Values from experiment

compound	value (measured) [eV]
MgO (Fm-3m, 77 K): Photon energy of the optical absorption peak of the singly positive oxygen vacancy (F+ centre, one trapped electron) in MgO, at liquid-nitrogen temperature	4.96
CrBr3 (R-3, film, 2.7 K): Energy of the Cr d-d photoluminescence peak (Stokes-shifted emission, not the band gap) of CrBr3 flakes, which stays almost unchanged as the thickness goes from 6 to 73 nm	1.35
SiC (R3m, 15-layer polytype, 4 K): Photon energy of the V3 zero-phonon luminescence line of the negatively charged silicon vacancy centre in 15R-SiC (an internal transition of the defect; one of several inequivalent Si sites, site not assigned)	1.372
BaTiO3 (P4mm, powder): Approximate rise in the optical band gap from BaTiO3 to BaTi0.2Sn0.8O3, with 80% of the Ti replaced by Sn (positive means a wider gap; the Sn-rich perovskite is cubic at room temperature, and the gap is not linear in Sn content)	0.35
C (Fd-3m, film): Photon-energy threshold of the higher of two new photoconductive levels inside the band gap of Li-doped diamond (energy needed to photoionise the level, which can be filled from the nitrogen donor; the defect's atomic structure is not stated)	1.5
C (P63/mmc, surface, graphite): magnitude of the work function decrease on hydrogen adsorption, relative to clean HOPG (a change, not an absolute value)	0.6
LaSn3 (Pm-3m, polycrystal): Activation enthalpy for jumps of dilute 111Cd tracer atoms on the Sn sublattice of LaSn3 at its Sn-poor phase boundary, attributed to Sn vacancies (±0.10 eV). It is an Arrhenius barrier for vacancy-mediated impurity diffusion, not the Sn-vacancy formation energy alone	1.09
Cd(GaSe2)2 (I-4): Decrease of the room-temperature direct band gap of CdGa2Se4 (a lower bound: more than 0.4 eV; positive means a smaller gap) on going from the ordered defect chalcopyrite to a form with Cd, Ga and vacancies disordered over the cation sites. The disordered form, tentatively assigned as disordered zinc blende, was recovered from 22 GPa and measured at 0.9 GPa	0.4
GaAs (F-43m): Activation energy for diffusion of interstitial Cu, a singly positive donor, through GaAs (a migration barrier, not a formation energy; uncertainty 10%)	0.53
Ga2O3 (R-3c, film, along c): Bowing parameter b of the lowest direct transition of corundum (AlxGa1-x)2O3 for light polarised along c, with E = (1-x)E(Ga2O3) + x E(Al2O3) - b x(1-x); positive means below the straight line. Films up to x = 0.59, with a literature value for Al2O3	1.61
LiInS2 (Pna21, 13 K): Photon energy of the blue photoluminescence band of LiInS2 at 13 K, assigned to a transition from a donor level (sulfur vacancy or its complex) to the valence band; the same crystal's band gap is 3.73 eV at 77 K (vacancy concentration not stated)	2.7
Al (Fm-3m, polycrystal): Binding energy of a vacancy to a substitutional In atom in dilute Al-In (0.005 and 0.025 at.% In); positive means the vacancy is attracted to the In atom; uncertainty 0.03 eV	0.2
Al (Fm-3m): Migration energy of the <100> dumbbell self-interstitial in pure fcc Al (barrier for one jump, positive), experimental value quoted from a data compilation; uncertainty 0.025 eV	0.115
WS2 (R3m, nanostructure, 1 layer, 295 K): Bowing parameter b of the room-temperature A-exciton photoluminescence energy of monolayer Mo(1-x)W(x)S2 over x = 0 to 1, in E = (1-x)E(MoS2) + xE(WS2) - b x(1-x); positive b means the alloy lies below the straight line between the end members	0.17
Ag (Fm-3m, surface, (111) face, fcc): work function change (increase) on TCNQ adsorption relative to clean Ag(111)	0.4
SiC (P63mc, 4-layer polytype): Depth of the vanadium acceptor level (V3+/V4+) below the conduction band edge in 4H-SiC (Ec minus level, positive is deeper in the gap)	1.11
C (Fd-3m): Depth below the conduction band minimum of the level attributed to single substitutional nitrogen in diamond, from the photon energy at which electron photoconduction turns on (positive means below the band edge; about 1e19 N per cm3, room temperature)	1.9
CsCl (Pm-3m): Photon energy of the higher of two luminescence bands from excitons localized at iodine impurity ions in CsCl (emission after lattice relaxation, not an absorption level or the band gap; iodine content not stated)	5.13
NaCl (Fm-3m): Migration enthalpy (hop barrier) of a Na vacancy in NaCl, taken as the activation energy of Na self-diffusion in the extrinsic range	0.75
AlGaAs2 (F-43m): Activation energy for thermal emission of an electron from the Sn deep donor (DX) level to the conduction band in Sn-doped Ga1-xAlxAs, independent of Al fraction; it is the level's depth plus the capture barrier	0.19
SnO2 (P42/mnm): Activation energy, in the dilute limit, of the donor that appears in SnO2 under reducing conditions and is usually assigned to the oxygen vacancy: 0.15 eV (positive means below the conduction band minimum). The assignment to bulk vacancies is disputed	0.15
CaF2 (Fm-3m): Depth of the ground state of divalent Ce (Ce2+, a dilute impurity on the Ca site, amount not stated) below the CaF2 conduction-band bottom; positive means inside the gap. Experimental value quoted from Radzhabov (2001); the quoting authors assign it to Ce2+ next to an anion vacancy	1.9
AlN (F-43m, film, 300 K): Room-temperature band-edge photoluminescence energy (approximate, absolute value) of a zincblende GaN/AlN superlattice with (001), not (110), interfaces: 100 periods of 4 nm GaN and 2 nm AlN	3.4
Ni (Fm-3m): Formation enthalpy of a single Ni vacancy in fcc nickel (positive: energy cost of creating one vacancy), ±0.1 eV	1.8